Some typical values of the bandgap are 2.53 eV for C16H24Cl4CuN2, 2.22 eV for Cu6PS5Cl, 0.39 eV for Gd2CCl2, 10.5 eV for calcium chloride, 0 eV for Y2C2Cl2 and 3.05 eV for CeClO.